CaRbFe₄As₄ has no band gap: it is a metal.

Another example is Ca₅Bi₂(NH)₂, with a band gap of 0.94 eV.